Band-gap energy
- BaCu₂S₂: 2.3 eV
- Cu2.03Zn1.04Ge0.66Si0.31Se4: 1.47 eV
- CuZr₂: 0 eV
- CuY: 0 eV
- Ba₃ScInO₅Cu₂S₂: 2.41 eV
- Ti0.96Cu0.04O2: 3.06 eV